$E_g$(Bi(BO2)3) = 4.55 eV.

The band gap of ThB is 0 eV, as it is metallic.

The band gap of Re3B is 0 eV, as it is metallic.

LuB12 is a metal ($E_g$ = 0 eV).

BP has a band gap of 2.0 eV.

NH4Be2BO3F2 is an insulator. Its band gap is 8.12 eV.

CeIr2B2 is a metallic conductor, and has no band gap.

CaB6 possesses a band gap of 1.0 eV.

YB4 is a metallic conductor, and has no band gap.

UIr3B2 has a band gap of 0 eV. It is a metal.